Measured properties

[measured] NiTe2 (P-3m1, a type-II Dirac semimetal, by spin- and angle-resolved photoemission, on a single crystal): band topology = touching
[measured] Bi2Se3 (R-3m, by angle-resolved photoemission, on a single crystal): band topology = strong
[measured] RhSi (P213, below 20 K, by angle-resolved photoemission, on a single crystal): band topology = touching
[measured] PrAlGe (I41md, a magnetic Weyl semimetal, at 11 K, by angle-resolved photoemission, on a single crystal): band topology = touching